What is the band gap of HgBi2S4? It is 1.41 eV.

NbS2 is metallic, so its band gap is 0 eV.